ZnCu1.6Ag0.4SnSe4 is a semiconductor with a bandgap of around 0.95 eV.

CsCuTeS₃ is a semiconductor. Its bandgap is 2.15 eV.